The band gap is 2.46 eV for Ba₂CoWO₆, 2.94 eV for dicalcium lead tetraoxide, 3.34 eV for Ba1.25Sr0.75ZnWO6, 4.85 eV for sodium bromate (NaBrO₃), 4.28 eV for magnesium ditantalate (MgTa₂O₆) and 1.35 eV for ytterbium manganite (YbMnO₃).